The band gap is 3.95 eV for La3Ga5.5Nb0.5O14, 3.88 eV for RbLaTa2O7, 5.6 eV for LaLuO3, 0 eV for La5Si3, 1.87 eV for LaH3, 3.1 eV for La3Ge2S8I, 2.53 eV for LaFS0.81Se0.19, 2.17 eV for LaBiFe2O6, 0 eV for LaIn3 and 2.8 eV for La2S3.